Measured properties

composition & method & value [1/TPa] \\
\hline
C5H5N3O (P-1, powder, 295 K): Volume compressibility -(1/V)dV/dP of triclinic delta-pyrazinamide at 295 K, from X-ray cell volumes between about 0.01 and 1.65 GPa (positive means the cell shrinks under pressure) & experiment & 73 \\
Si (Fd-3m, 295 K): piezoresistance coefficient π44 (off-diagonal resistivity, as a fraction of the unstressed resistivity, per unit of shear stress in the cube axes, tension being positive) of n-type silicon with 4e16 donors per cm3, at room temperature & experiment & -200 \\
Cs4PbCl6 (R-3c): Linear compressibility along the hexagonal c axis, -(1/c)(dc/dP), under hydrostatic pressure in the R-3c phase (data from ambient pressure to about 3.4 GPa); positive means c shrinks with pressure & experiment & 15.4 \\